BaH2I2O7 (C2/c, 295 K) by measurement -> bulk modulus 37.2 GPa
TaB2 (P6/mmm, powder, AlB2-type hexagonal) by measurement -> bulk modulus 336.3 GPa
VN (Fm-3m) by measurement -> bulk modulus 268 GPa
SmPO4 (P21/c, polycrystal) by measurement -> bulk modulus 127 GPa
CeSiO4 (I41/amd, powder, zircon, 300 K) by measurement -> bulk modulus 171 GPa
MnO (Fm-3m, powder) by measurement -> bulk modulus 162 GPa
Ga2SeTe2 (F-43m, powder, defect zincblende, semi-periodic 2D vacancy structures, 300 K) by measurement -> bulk modulus 40.5 GPa
PbF2 (Pnma, powder, cotunnite type, orthorhombic) by measurement -> bulk modulus 47 GPa